Reported measurements

As measured, Co2P3H17C4N2O9 (P-1, 293 K) is found to have a unit cell of 10.04 Å³ per atom.